Ca6As1.01Sb0.99N2 has a band gap of about 1.5 eV.

The conduction band of Ca₂Si lies about 0.9 eV above its valence band.